The energy gap is 2.35 eV for SrCaTa2(NO2)2, 0.78 eV for TlTaS3, 1.8 eV for BaTaO2N and 0 eV for Ta5Ge3.